| Crystal | Eg (eV) |
|---|---|
| CsCuS6 | 2.2 |
| CuGaS2 | 2.43 |
| Sr0.95Ti0.95Cu0.05O3 | 3.27 |
| CuScO2 | 3.5 |
| Cu3O4V | 1.17 |
| CeCu3Al2 | 0 |
| Ba3Sc1.5In0.5O5Cu2S2 | 2.8 |
| CuTeBr | 1.4 |
| LiVCuO4 | 2.15 |
| CuAlS2 | 3.5 |